| Crystal | Forbidden gap (eV) |
|---|---|
| KBa2SnS4Cl | 2.3 |
| CsPb2Cl3.57Br1.43 | 4.1 |
| AgCl | 3.2 |
| Y2Cl3 | 1.14 |
| NbCl5 | 2.7 |
| CsSnCl1.5Br1.5 | 2.26 |